Gap
- HgEuSnS4: 2.14 eV
- Cd0.277Hg0.723Te: 0.2 eV
- KHg: 0 eV
- HgI2 (tetragonal): 2.13 eV
- Hg3Mg5: 0 eV
- Cs2Hg6S7: 1.63 eV
- HgEuGeSe4: 1.97 eV
- HgCr2S4: 1.4 eV
- Hg0.8Cd0.2Te: 0.17 eV
- HgI: 2.37 eV